Table 5. Bandgap of some solids
Material	E_g (eV)
beryllium selenide	4.2
Cd0.56Mg0.44Se	2.7
CdIn2Se4 (α)	1.51
Li2ZnSnSe4	2.0
TlDyP2Se6	2.03
SnS1.88Se0.12	2.01
CuGaSe0.75Te1.25	1.44
Li2Cd3(SeO3)4	4.88
Se0.5Te0.5	0.75
La4Se3O4	1.89